Laboratory data

CeCoIn5 (P4/mmm, for ¹¹⁵In, at the site with the higher frequency, by nuclear quadrupole resonance, on a single crystal, for In) | measured | NQR frequency 61.21 MHz